Table 2. Bandgap of some solids
Material	$E_g$ (eV)
Cs₂UCl₆	3.17
Hg₃S₂Cl₂	2.56